Table 6. Band gap of some solids
Material	Eg (eV)
Ca₂Nb₂O₇	4.3
Li₃CaMnN₃	1.19